BiMnVO5 (P-1) by measurement -> unit cell a = 6.912 Å, b = 6.991 Å, c = 5.354 Å
CeZnSbO (P4/nmm, powder, 293 K) by measurement -> unit cell a = 4.199 Å
Tl3Bi3(PS4)4 (P21/c, 298 K) by measurement -> unit cell a = 20.819 Å, b = 13.228 Å, c = 22.203 Å
BaCo2As2 (I4/mmm, powder, ThCr2Si2-type body-centered tetragonal, 300 K) by measurement -> unit cell a = 3.954 Å, c = 12.641 Å
Zr2InC (P63/mmc, powder) by measurement -> unit cell c = 14.91 Å
CoMnSi (Pnma, powder, orthorhombic Pnma, 300 K) by measurement -> unit cell a = 5.869 Å, b = 3.687 Å, c = 6.854 Å
CdH9C4N3O6 (R-3c, 250 K) by measurement -> unit cell a = 9.217 Å, c = 19.498 Å, 10.40 Å³ per atom
Ti0.36Al0.64N (Fm-3m, NaCl structure (cubic)) by measurement -> unit cell a = 4.158 Å
GaN5O14 (I-4, 298 K) by measurement -> unit cell a = 9.277 Å, c = 6.115 Å
H15C6N2Cl (P21/c, 296 K) by measurement -> unit cell 9.06 Å³ per atom
Ba2DyPaO6 (Fm-3m, powder) by measurement -> unit cell a = 8.74 Å
HgPSe3 (C2/c) by measurement -> unit cell 25.06 Å³ per atom
Bi2W2O9 (Pbcn, 298 K) by measurement -> unit cell a = 23.705 Å, b = 5.415 Å, c = 5.434 Å, 13.41 Å³ per atom
TaB (Cmcm) by measurement -> unit cell a = 3.275 Å, b = 8.66 Å, c = 3.153 Å
C4H10N2S (P21/c, 100 K) by measurement -> unit cell 9.21 Å³ per atom
Cs4Mn(BiCl6)2 (R-3m, powder, 298 K) by measurement -> unit cell a = 7.57 Å, c = 37.11 Å